| Compound | Bandgap (eV) |
|---|---|
| CsZnYSe3 | 2.41 |
| Na6ZnSe4 | 3.0 |